{"formula": "SnS0.75Se0.25 (Pnma, orthorhombic, UV-Vis transmission)", "source": "measured", "smallest direct gap [eV]": 1.2}
{"formula": "Rb2PdC2 (P-3m1, powder, diffuse reflectance)", "source": "measured", "smallest direct gap [eV]": 2.77}
{"formula": "AlAs (F-43m, zincblende, earlier measurement quoted from literature, 300 K)", "source": "measured", "smallest direct gap [eV]": 3.02}
{"formula": "Sr2IrO4 (I41/acd, layered perovskite, K2NiF4-derived, spectroscopic ellipsometry, 10 K)", "source": "measured", "smallest direct gap [eV]": 0.43}
{"formula": "KV3O8 (P21/m, powder, diffuse reflectance)", "source": "measured", "smallest direct gap [eV]": 2.23}
{"formula": "Al0.36Ga1.64O3 (R-3c, rhombohedral corundum alpha phase, Mueller matrix spectroscopic ellipsometry, along c, 300 K)", "source": "measured", "smallest direct gap [eV]": 5.94}
{"formula": "YN (Fm-3m, powder, optical absorption edge)", "source": "measured", "smallest direct gap [eV]": 1.45}
{"formula": "Li2ZrO3 (C2/c, powder, UV-vis diffuse reflectance)", "source": "measured", "smallest direct gap [eV]": 5.5}
{"formula": "RuSb2 (Pnnm, orthorhombic marcasite-type, infrared reflectivity, along c)", "source": "measured", "smallest direct gap [eV]": 0.79}
{"formula": "SnSe (Pnma, nanostructure, diffuse reflectance)", "source": "measured", "smallest direct gap [eV]": 1.0}
{"formula": "SnS (Pnma, alpha-SnS, orthorhombic Pnma, spectroscopic ellipsometry, 300 K)", "source": "measured", "smallest direct gap [eV]": 1.3}